Take the band gap of (NH4)2PtI6 to be around 1.36 eV. Lanthanum diiodide (LaI2) is a metal, with no band gap.